Na2In2GeSe6's band gap is 2.47 eV.

Ga0.5In0.5As is a semiconductor. Its band gap is 0.72 eV.

E_g(InAs0.76P0.24) = 0.61 eV.

For Al1.04In0.96P2, E_g = 2.3 eV.